| Crystal | Gap (eV) |
|---|---|
| LiCu3TiSe4 | 1.86 |
| Cs3Cu2I5 | 3.8 |
| CuIr2S4 | 0.15 |
| ScCuCa0.05O2 | 3.93 |
| Ni3CuN | 0 |
| RbCu2VS4 | 1.45 |